| Compound | $E_g$ (eV) |
|---|---|
| CaCl2 | 10.5 |
| PbCl2 | 4.88 |
| Cs2FeAgCl6 | 1.55 |
| Sr2Cu(ClO)2 | 2.0 |